Sn3PO4F3 is a wide-gap material. Its band gap is around 4.31 eV.

The band gap of ErPd2Sn is 0 eV, as it is metallic.

Samarium cuprate's band gap is approximately 1.2 eV.

For samarium dititanate (Sm2Ti2O7), Eg = 3.5 eV.

The valence and conduction bands of CuSm3GeS7 are separated by approximately 2.29 eV.

Consider samarium(II) telluride, which has a band gap of around 0.63 eV.